Measured properties

composition, source, unit cell
"SrPd2 (Fd-3m, powder)", lab-measured, a = 7.826 Å
Ba2YCu3O7 (Pmmm), lab-measured, "a = 3.813 Å, b = 3.881 Å, c = 11.63 Å, 13.24 Å³ per atom"
"Sc0.96V0.04N0.85O0.12 (Fm-3m, along c)", lab-measured, a = 4.522 Å
"H10C4O11 (Pnma, 297 K)", lab-measured, "a = 11.231 Å, b = 12.33 Å, c = 6.908 Å, 9.57 Å³ per atom"
"NaMgF3 (Pnma, 25 K)", lab-measured, "a = 5.481 Å, b = 7.634 Å, c = 5.329 Å, 11.15 Å³ per atom"
"Tl2CdSnSe4 (I-42m, polycrystal)", lab-measured, "a = 8.049 Å, c = 6.857 Å"
"La3SbO7 (Cmcm, powder)", lab-measured, a = 11.13 Å
SrGePt (P213), lab-measured, a = 6.602 Å
TaCr2 (P63/mmc), lab-measured, "a = 4.925 Å, c = 8.062 Å, 14.11 Å³ per atom"
CaAl2B2O7 (R-3c), lab-measured, "a = 4.81 Å, c = 46.633 Å"
"C22H12S2 (P21, 293 K)", lab-measured, "a = 6.187 Å, b = 7.662 Å, c = 16.21 Å"
LiGa (Fd-3m), lab-measured, "a = 6.195 Å, 14.86 Å³ per atom"
"Cu2ZnGe0.3Si0.7Se4 (Pmn21, 295 K)", lab-measured, "a = 7.84 Å, b = 6.74 Å, c = 6.456 Å"
RbAg5(PS4)2 (Pbca), lab-measured, "a = 12.607 Å, b = 12.612 Å, c = 17.759 Å"
Zr2Si (I4/mcm), lab-measured, "a = 6.581 Å, c = 5.372 Å, 19.39 Å³ per atom"
La1.93Sr0.07CuO4 (Cmce), lab-measured, "a = 5.362 Å, b = 13.218 Å, c = 5.374 Å"
KYbP4O12 (P21/c), lab-measured, 14.07 Å³ per atom
Mo0.12Ni0.88 (Fm-3m), lab-measured, a = 3.581 Å
"SrV3O7 (Pmmn, 262 K)", lab-measured, "a = 5.296 Å, b = 10.532 Å, c = 5.306 Å, 13.45 Å³ per atom"
"H5C5SN3O (P21/c, 298 K)", lab-measured, 11.65 Å³ per atom
RbGdO2 (R-3m), lab-measured, "a = 3.548 Å, c = 19.58 Å, 17.79 Å³ per atom"
"Gd4O4Se3 (C2/m, powder, 295 K)", lab-measured, a = 12.605 Å
TlScAs2O7 (P21/c), lab-measured, "a = 7.814 Å, b = 10.613 Å, c = 8.726 Å"
"Na (P63/mmc, 5 K)", lab-measured, "a = 3.767 Å, c = 6.154 Å, 37.81 Å³ per atom"
CsNaSnF6 (Pbcn), lab-measured, "a = 8.352 Å, b = 13.389 Å, c = 11.206 Å, 17.40 Å³ per atom"
Tm2Ni2Sn (P4/mbm), lab-measured, a = 7.252 Å
"ZnH8C3N2O6 (P212121, 120 K)", lab-measured, "a = 7.297 Å, b = 7.948 Å, c = 13.822 Å, 10.02 Å³ per atom"
"CsZn4P3 (P4/mmm, 200 K)", lab-measured, "a = 4.085 Å, c = 10.333 Å, 21.56 Å³ per atom"
Ni2Pt7 (Fm-3m), lab-measured, a = 3.861 Å
"Si (P43212, nanostructure)", lab-measured, "a = 5.67 Å, c = 6.79 Å"
ScOsGe (P-62m), lab-measured, c = 3.467 Å
MnC2O6 (C2/c), lab-measured, 14.68 Å³ per atom